Values from experiment

## Er4Ru7Sb6 (Im-3m)
Experimental results
unit cell: a = 8.629 Å

## Fe2TeO6 (P42/mnm)
Experimental results
unit cell: a = 4.601 Å, c = 9.087 Å, 10.69 Å³ per atom

## C5H9AlNO6 (C2, 210 K)
Experimental results
unit cell: 8.45 Å³ per atom

## FeAg3(CN)6 (P-31m, powder)
Experimental results
unit cell: a = 7.008 Å, c = 7.225 Å

## LiCrGe2O6 (P21/c, 295 K)
Experimental results
unit cell: 10.79 Å³ per atom

## Fe2O3 (R-3c, powder, 295 K)
Experimental results
unit cell: a = 5.042 Å, c = 13.787 Å

## NaFeTe2O6 (Pbca, 293 K)
Experimental results
unit cell: a = 7.853 Å, b = 13.438 Å, c = 10.448 Å, 13.78 Å³ per atom

## YbMnO3 (P63cm, 293 K)
Experimental results
unit cell: a = 6.058 Å, c = 11.356 Å, 12.03 Å³ per atom

## Gd2In (P63/mmc)
Experimental results
unit cell: a = 5.413 Å, c = 6.756 Å, 28.57 Å³ per atom

## Eu3BWO9 (P3)
Experimental results
unit cell: a = 8.58 Å, c = 5.41 Å, 12.32 Å³ per atom

## PbO (Pbcm)
Experimental results
unit cell: a = 5.489 Å, b = 5.891 Å, c = 4.775 Å, 19.30 Å³ per atom

## CeRhC2 (P41, powder, tetragonal CeRhC2-type)
Experimental results
unit cell: a = 3.932 Å, c = 15.305 Å

## MnH24C12S4N6O2 (P21/c, 200 K)
Experimental results
unit cell: 10.80 Å³ per atom

## ErPt3 (Pm-3m)
Experimental results
unit cell: a = 4.052 Å, 16.63 Å³ per atom

## C4HCl2KO4 (P1, 295 K)
Experimental results
unit cell: 14.58 Å³ per atom

## SbSBr (Pnma)
Experimental results
unit cell: a = 8.26 Å, b = 3.97 Å, c = 9.79 Å, 26.75 Å³ per atom

## TiCo2Sn (Fm-3m)
Experimental results
unit cell: a = 6.076 Å, 14.02 Å³ per atom

## PuB6 (Pm-3m)
Experimental results
unit cell: a = 4.14 Å, 10.14 Å³ per atom

## La4Te3N2 (Pnma)
Experimental results
unit cell: a = 7.466 Å, b = 11.842 Å, c = 11.607 Å

## Sr2CuO3 (Immm, powder, orthorhombic chain cuprate)
Experimental results
unit cell: a = 12.72 Å, b = 3.904 Å, c = 3.496 Å

## KCu4AsS4 (P21, 293 K)
Experimental results
unit cell: 19.65 Å³ per atom

## PbVO3Cl (Pnma, 298 K)
Experimental results
unit cell: a = 10.058 Å, b = 5.289 Å, c = 7.187 Å

## K2ReH9 (P-62m, powder)
Experimental results
unit cell: a = 9.585 Å, c = 5.532 Å

## Gd1.976Er0.024O3 (Ia-3)
Experimental results
unit cell: a = 10.794 Å